Table 4. Band gap of some solids
Material	Eg (eV)
PrFeO3	1.99
La2O3	6.0